The forbidden gap in Ti0.95Zr0.05O2 amounts to about 2.81 eV.

Ba4Hf1.056Zr2.944S12 is characterized by a forbidden gap of 1.88 eV.